The bandgap in Cu₂BaSnS₄ amounts to around 1.95 eV. Consider BGGS (BaGa₂GeS₆), which has a bandgap of around 3.26 eV. It takes 2.7 eV to lift an electron across the bandgap of Ba₂MgMoO₆. Eg(BaSn₂S₅) = 2.35 eV.